formula & method & value [Å/GPa] \\
\hline
TiSe2 (P-3m1): Mean change with hydrostatic pressure of the van der Waals gap height (spacing along c between the Se planes of adjacent layers) in 1T-TiSe2; negative means it shrinks. From 2.937 Å at 0 GPa and 215 K to 2.677 Å at 3.12 GPa and 110 K, both without the charge density wave & experiment & -0.083 \\